Consider NaAsS2, which has a band gap of around 2.23 eV. Cu0.645Ga0.615Ge0.38S2 possesses a band gap of about 2.28 eV.